The valence and conduction bands of Cd0.95Be0.05Te are separated by 1.64 eV.

Another example is RuSbTe, with a band gap of 0.5 eV.

With a band gap of about 2.13 eV, Ba5In4Te4S7 is a semiconductor.

Sb1.97Cr0.03Te3 is a narrow-gap material with a band gap of 0.17 eV.